La3SnGa5O14
Band gap: 4.6 eV

LaSn3
Band gap: 0 eV